Going from SrSn0.8Al0.2O3 to strontium tetraborate, the energy gap rises from 4.0 eV to 10.33 eV.

With an energy gap of about 3.5 eV, Sr2Co(BO3)2 is a wide-gap material.

Sr2Mg(BO3)2 has a wider energy gap (7.21 eV) than strontium pyrotantalate (4.6 eV).

The valence and conduction bands of Sr2ZnSn2OS6 are separated by around 3.52 eV.

SrPd2Sb2 is a metal, with no energy gap.

Sr(ZnGe)2 is metallic, so its energy gap is 0 eV.

Sr0.5Rb0.5BiO3 is a metallic conductor, and has no energy gap.

Consider SrP2, which has an energy gap of 1.3 eV.